Table 7. Bandgap of some solids
Material	E_g (eV)
Ga2Se0.3Te2.7	1.15
Al0.66In1.34Se3	2.2
Cu₂HgSnSe₄	0.17
Cs₂Mo₁₂Se₁₄	0
RhSe₂	0.6
PrLuSe₃	1.56